Another example is GaSe0.7Te0.3, with a band gap of approximately 1.79 eV. What is the band gap of HgIn₂Se₄? It is 1.45 eV.